The conduction band of Cs2MgGe3Se8 lies 2.04 eV above its valence band. The band gap of Si0.068Ge0.916Sn0.016 is about 0.71 eV. The conduction band of manganese germanium nitride lies 2.5 eV above its valence band. Ca3Ir4Ge4 has a band gap of 0 eV. It is a metal.